Values from experiment

## MnSb (P63/mmc): Saturation moment per Mn atom of ferromagnetic MnSb (Mn spins parallel), from earlier experiments; temperature not stated
Measured results
value: 3.6 muB per Mn atom